Hg4BiS2Cl5
Band gap: 2.52 eV

CuHgSCl
Band gap: 1.52 eV

CsHgSbSe3
Band gap: 1.65 eV

Hg(CNO)2
Band gap: 4.4 eV

HgSb4S8
Band gap: 1.68 eV

Hg2GeTe4
Band gap: 0.4 eV